SnTa3
Band-gap energy: 0 eV

SnPbO3
Band-gap energy: 2.8 eV

Sn2SbS1.5Se0.5I3
Band-gap energy: 1.55 eV

BaZnSnSe4
Band-gap energy: 1.88 eV

Rb2SnBr3Cl3
Band-gap energy: 3.14 eV

Cu2BaSnSe4
Band-gap energy: 1.72 eV